Take the band gap of Al0.66In1.34Se3 to be 2.2 eV. Consider InTe, which has a band gap of 0.22 eV.